composition, source, band topology
"LaAs (Fm-3m, by angle-resolved photoemission)", experimental, trivial